It takes approximately 1.8 eV to lift an electron across the band gap of Sr2Ti0.6Mn0.4O4.

Gadolinium manganite is characterized by a band gap of approximately 1.2 eV.